Experimental results

[lab-measured] Ca2Zn2CuP3 (P63/mmc): unit cell = a = 4.048 Å, c = 21.466 Å, 19.04 Å³ per atom
[lab-measured] PdRhO2 (R-3m, 295 K): unit cell = c = 18.101 Å
[lab-measured] Ce10Ga5Br4 (I4/mcm, 293 K): unit cell = a = 8.094 Å, c = 32.129 Å, 27.69 Å³ per atom
[lab-measured] CeNi9Si4 (I4/mcm, polycrystal): unit cell = a = 7.842 Å, c = 11.446 Å
[lab-measured] SrClF (P4/nmm): unit cell = a = 4.126 Å, c = 6.958 Å
[lab-measured] Ba2V4Cd3O15 (P212121): unit cell = a = 7.206 Å, b = 9.978 Å, c = 19.617 Å, 14.69 Å³ per atom
[lab-measured] Ti0.854Zr0.202Al0.944 (P4/mmm): unit cell = c = 4.087 Å
[lab-measured] Ti0.51Mg0.49N (Fm-3m, film): unit cell = a = 4.273 Å